{"formula": "Ce3Ge6Pd20 (Fm-3m, fitted above about 50 K, from the magnetic susceptibility, on a polycrystal)", "source": "experimental", "effective paramagnetic moment [μB]": 2.45}
{"formula": "GdTaO4 (C2/c, fitted from 50 to 300 K, from a Curie–Weiss fit, on a polycrystal)", "source": "experimental", "effective paramagnetic moment [μB]": 8.07}
{"formula": "NpPd3 (Pm-3m, from the magnetisation, on a quenched sample)", "source": "experimental", "effective paramagnetic moment [μB]": 2.74}
{"formula": "TbInO3 (P63cm, fitted from 10 to 300 K, from a Curie–Weiss fit to susceptibility, on a polycrystal)", "source": "experimental", "effective paramagnetic moment [μB]": 9.67}
{"formula": "TmAuGe (P63mc, up to 300 K, from the magnetic susceptibility, on a polycrystal)", "source": "experimental", "effective paramagnetic moment [μB]": 7.53}
{"formula": "EuPd2As2 (I4/mmm, in the basal plane, from the magnetic susceptibility, on a single crystal)", "source": "experimental", "effective paramagnetic moment [μB]": 7.85}
{"formula": "InNiTm (P-62m, from the magnetic susceptibility, on a polycrystal)", "source": "experimental", "effective paramagnetic moment [μB]": 7.5}
{"formula": "Np3S5 (Pnma, give or take 0.2, a mean over Np³⁺ and Np⁴⁺ ions, fitted from 70 to 300 K, from a modified Curie–Weiss fit, on ground single crystals)", "source": "experimental", "effective paramagnetic moment [μB]": 2.7}
{"formula": "CeAu2Ge2 (I4/mmm, the same along a and along c, up to 300 K, from Curie–Weiss fits of the susceptibility, on a single crystal)", "source": "experimental", "effective paramagnetic moment [μB]": 2.54}
{"formula": "EuAgAs (P63/mmc, in the basal plane, fitted from 20 to 300 K, from a Curie–Weiss fit, on a single crystal)", "source": "experimental", "effective paramagnetic moment [μB]": 8.03}
{"formula": "CeNiGe2 (Cmcm, roughly, fitted above 100 K, from a Curie–Weiss fit, on a polycrystal)", "source": "experimental", "effective paramagnetic moment [μB]": 2.4}
{"formula": "CeRhAl4Si2 (P4/mmm, along c, from the magnetic susceptibility, on a single crystal)", "source": "experimental", "effective paramagnetic moment [μB]": 2.35}
{"formula": "YbCoC2 (Amm2, fitted from 28 to 300 K, from a modified Curie–Weiss fit, on a polycrystal)", "source": "experimental", "effective paramagnetic moment [μB]": 4.31}
{"formula": "InPdTm (P-62m, up to 300 K, from the magnetic susceptibility, on a polycrystal)", "source": "experimental", "effective paramagnetic moment [μB]": 7.88}
{"formula": "GdRh2Si2 (I4/mmm, fitted from 200 to 400 K, by a Curie–Weiss fit, on a single crystal)", "source": "experimental", "effective paramagnetic moment [μB]": 8.28}
{"formula": "PrSi (Pnma, along c, fitted from 100 to 300 K, from the magnetic susceptibility, on a single crystal)", "source": "experimental", "effective paramagnetic moment [μB]": 3.65}
{"formula": "Ce3Pd20Si6 (Fm-3m, at high temperatures, from a Curie–Weiss fit, on a polycrystal)", "source": "experimental", "effective paramagnetic moment [μB]": 2.35}
{"formula": "CeAuBi2 (P4/nmm, along c, at high temperatures, from a Curie–Weiss fit, on a single crystal)", "source": "experimental", "effective paramagnetic moment [μB]": 2.55}
{"formula": "PrAgSb2 (P4/nmm, fitted above 100 K, from a Curie–Weiss fit, on a single crystal)", "source": "experimental", "effective paramagnetic moment [μB]": 3.63}
{"formula": "UAu2Si2 (I4/mmm, along c, fitted above about 60 K, from the magnetic susceptibility, on a single crystal)", "source": "experimental", "effective paramagnetic moment [μB]": 2.96}
{"formula": "PrMg2Cu9 (P63/mmc, fitted above 100 K, from the magnetic susceptibility, on a single crystal)", "source": "experimental", "effective paramagnetic moment [μB]": 3.3}
{"formula": "PrPd3S4 (Pm-3n, from the magnetic susceptibility, on a polycrystal)", "source": "experimental", "effective paramagnetic moment [μB]": 3.55}
{"formula": "PrRh3B (Pm-3m, from a Curie–Weiss fit, on a polycrystal)", "source": "experimental", "effective paramagnetic moment [μB]": 3.58}
{"formula": "NaYbS2 (R-3m, with the field in the basal plane, fitted from 80 to 400 K, by magnetic susceptibility, on a single crystal)", "source": "experimental", "effective paramagnetic moment [μB]": 4.5}
{"formula": "PrSi (Pnma, along b, fitted from 100 to 300 K, from the magnetic susceptibility, on a single crystal)", "source": "experimental", "effective paramagnetic moment [μB]": 3.58}
{"formula": "NdSi2Rh2 (I4/mmm, up to 300 K, from a Curie–Weiss fit of susceptibility, on a polycrystal)", "source": "experimental", "effective paramagnetic moment [μB]": 3.59}
{"formula": "CeNi9Ge4 (I4/mcm, roughly, fitted above 100 K, from a modified Curie–Weiss fit, on a polycrystal)", "source": "experimental", "effective paramagnetic moment [μB]": 2.5}
{"formula": "SmAlGe (I41md, with the field along c and a constant term fitted, from a Curie–Weiss fit, on a single crystal)", "source": "experimental", "effective paramagnetic moment [μB]": 0.75}
{"formula": "CePd2Ge2 (I4/mmm, at 300 K, from the magnetic susceptibility, on a polycrystal)", "source": "experimental", "effective paramagnetic moment [μB]": 2.5}
{"formula": "EuPtAs (I41md, in the basal plane, at high temperatures, from a Curie–Weiss fit of susceptibility, on a single crystal)", "source": "experimental", "effective paramagnetic moment [μB]": 8.03}